Cobalt orthogermanate (E_g = 3.16 eV) is a wide-gap material.

The bandgap of Sr₃GeOSe₄ is around 3.52 eV.

The bandgap is 3.9 eV in SrGeOS₂, against 2.0 eV in K₂Ag₂GeSe₄.

Consider Sr₂CoGe₂S₆O, which has a bandgap of approximately 2.77 eV.

For RuSi0.5Ge0.5, E_g = 0.2 eV.